How wide is the band gap in Ba2CaWO6? It's around 3.6 eV. For Bi12TiO20, the band gap is about 3.1 eV. Ca2NiOsO6 is a narrow-gap material with a band gap of 0.33 eV. The valence and conduction bands of MgBi2O6 are separated by 1.8 eV.